Ni2SnU2 is a metal, with no band gap.

The valence and conduction bands of CsNiI3 are separated by 1.47 eV.

What is the band gap of BiNi? It has none, as it is a metal.

For YNiBC, the band gap is zero.

What is the band gap of LaNi? It has none, as it is a metal.

NiTa2 has a band gap of 0 eV. It is a metal.